Table 7. Band gap of some solids
Material	Eg (eV)
ZnEuGeS4	2.26
CuPS3	2.2